It takes 3.5 eV to lift an electron across the band gap of scandium(III) bromide. ScNb(PbO₃)₂ is characterized by a band gap of 3.2 eV. SrScCuS₃ has a band gap of 2.24 eV. What is the band gap of ScPd₂Sn? It has none, as it is a metal. What is the band gap of scandium monosilicide? It has none, as it is a metal. For Ba₂ScSbO₆, the band gap is around 4.2 eV. Sc₃Rh has no band gap: it is a metal. Scandium digermanide (ScGe₂) has no band gap: it is a metal. Scandia is an insulator whose band gap is 6.0 eV. NiSc₂ is a metal, with no band gap.